Laboratory data

Measurements on Ti0.90Cr1.98Mo0.12 (Fd-3m) yield a unit cell of a = 6.92 Å. By experiment, one obtains for TaNiTe5 (Cmcm) a unit cell of a = 3.67 Å, b = 13.17 Å, c = 15.14 Å. Measurements on MgAl2Si2 (P-3m1, nanostructure) yield a unit cell of a = 4.05 Å, c = 6.74 Å. Measurements on TlCu4S3 (P4/mmm, powder, 300 K) yield a unit cell of a = 3.89 Å. By experiment, one obtains for CrNb3S6 (P6322, sqrt3 x sqrt3 Cr-intercalated 2H-NbS2, 293 K) a unit cell of a = 5.74 Å, c = 12.11 Å. By experiment, one obtains for Li0.08Ni1.01O2 (R-3m) a unit cell of a = 2.81 Å, c = 13.51 Å. Measurements on CeAl3 (P63/mmc, powder) yield a unit cell of a = 6.54 Å, c = 4.61 Å. By experiment, one obtains for LaMnO3 (Pnma, powder, orthorhombic perovskite, a, setting) a unit cell of a = 5.54 Å. Measurements on Mg0.6Cd0.4CO3 (R-3c) yield a unit cell of a = 4.75 Å, c = 15.57 Å. Measurements on CrPdO2 (R-3m, powder, 11 K) yield a unit cell of c = 18.03 Å. By experiment, one obtains for Hg2P3Br (Pbcn) a unit cell of a = 8.01 Å, b = 8.9 Å, c = 7.82 Å. By experiment, one obtains for K(FeAs)2 (I4/mmm) a unit cell of c = 13.88 Å. Measurements on AsSOF9 (Pnma) yield a unit cell of a = 10.88 Å, b = 7.37 Å, c = 8.47 Å, 14.1 Å³ per atom. By experiment, one obtains for H8C5O3 (C2/c, 100 K) a unit cell of 8.7 Å³ per atom. By experiment, one obtains for YPtBi (F-43m, half-Heusler) a unit cell of a = 6.65 Å. By experiment, one obtains for TiSi (Pnma) a unit cell of a = 6.55 Å, b = 3.64 Å, c = 4.99 Å. By experiment, one obtains for CeNi4Mn (F-43m, powder, cubic MgCu4Sn-type, 17 K) a unit cell of a = 6.97 Å. By experiment, one obtains for C8H8O5 (P-1, 100 K) a unit cell of 9.8 Å³ per atom. Measurements on Th2Fe17N2.6 (R-3m) yield a unit cell of a = 8.8 Å, c = 12.7 Å. Measurements on Nd2P2AuO (C2/m, 293 K) yield a unit cell of 19.6 Å³ per atom. Measurements on Na2SrMnV2O8 (P21/c, 293 K) yield a unit cell of 13.3 Å³ per atom. By experiment, one obtains for H3C6Se2S2N3Cl (P21/c, 295 K) a unit cell of 14.1 Å³ per atom. Measurements on SrBiIO2 (Cmcm) yield a unit cell of a = 5.87 Å, b = 13.53 Å, c = 5.74 Å, 22.8 Å³ per atom. By experiment, one obtains for Li0.90Ag0.10AlSe2 (Pna21) a unit cell of a = 6.83 Å, b = 8.27 Å, c = 6.53 Å.